Table 9. Energy gap of some solids
Material	$E_g$ (eV)
ZnCu1.6Ag0.4SnSe4	0.95
UAgCu4	0
Cs2AgF4	2.2
Ag2S (monoclinic)	1.0
Li0.5Ag0.5GaSe2	2.2
AgAlP2Se6	2.42